EuCu₂SiS₄ is a semiconductor whose band gap is about 2.36 eV.

CsGdZnS₃ is known to have a band gap of 3.7 eV.

With a band gap of 2.0 eV, SnIn₄S₈ is a semiconductor.

The accepted value for the band gap of HfS1.81Te0.19 is around 0.88 eV.